Take the band gap of strontium metaplumbate to be 1.76 eV. The valence and conduction bands of Li₂SrSiS₄ are separated by approximately 3.94 eV. The band gap of SrZnGeS₄ is about 3.63 eV. What is the band gap of Sr₃B₆Rh₈? It has none, as it is a metal.